Bandgap
- Lu0.5Pr0.5VO4: 3.21 eV
- cesium hexaiodoplatinate(IV): 1.3 eV